Nd2Hf2O7 is known to have a band gap of around 5.0 eV. SbO2 is characterized by a band gap of approximately 3.26 eV.